Cu3TbS3 possesses a forbidden gap of 1.62 eV. For Y0.667Cu3Ti4O12, Eg = 1.8 eV.